Chromia (Cr2O3) exhibits a band gap of about 3.4 eV. Consider CrPS4 (C2), which has a band gap of about 2.0 eV. The accepted value for the band gap of Sb1.97Cr0.03Te3 is 0.17 eV. Heptachromium tricarbide (Cr7C3) is metallic, so its band gap is 0 eV. For dichromium nitride (Cr2N), the band gap is zero. E_g(silver(I) chromate (Ag2CrO4)) = 1.8 eV.